PbBiO2Cl possesses a band gap of about 2.55 eV.

The band gap in Pb0.88Ge0.12Se amounts to 0.28 eV.

The band gap of NbP is 0 eV, as it is metallic.

Eg(Cs2SnP2Se6) = 2.06 eV.

LaPt3P has no band gap: it is a metal.

Ca2Cu6P5 is metallic, so its band gap is 0 eV.

Zn3P2 exhibits a band gap of 1.5 eV.

For Zn2PN3, the band gap is approximately 3.7 eV.

KSrPS4 is a wide-gap material whose band gap is 3.92 eV.

Tl3PS4 (Eg = 2.2 eV) is a semiconductor.